Ba2Mn2Sb2O is a semiconductor with a band gap of around 0.59 eV. Mn3AlN is metallic, so its band gap is 0 eV. The band gap in Li2MnSn3S8 amounts to 1.28 eV. The band gap in Li2MnO3 amounts to 2.17 eV.